| Compound | Eg (eV) |
|---|---|
| Pb2Ru2O6.5 | 0 |
| Ag2ZrF2(SeO3)2 | 3.12 |
| neodymium orthoferrite | 2.06 |
| dysprosium chromite (DyCrO3) | 3.28 |